The bandgap of EuPd2Sb2 is 0 eV, as it is metallic.

EuIr4In2Ge4 exhibits a bandgap of about 0.26 eV.